The gap of Eu(CdP)₂ is about 1.23 eV.

SiP₂ (E_g = 2.0 eV) is a semiconductor.